The energy gap of Bi1.1Sb0.9Te2S is 0.36 eV. The accepted value for the energy gap of Sb2Os is about 0.2 eV. For LaOs4Sb12, the energy gap is zero. Copper antimony disulfide (CuSbS2) possesses an energy gap of around 1.5 eV. Pb9Sb8S21 has an energy gap of about 1.5 eV. V3Sb is a metal ($E_g$ = 0 eV). The energy gap of CeAuSb2 is 0 eV, as it is metallic. The energy gap in cadmium antimonide (CdSb) amounts to around 0.45 eV. For zinc tin antimonide, $E_g$ = 0.4 eV. Sb2PbO6 ($E_g$ = 3.54 eV) is a wide-gap material.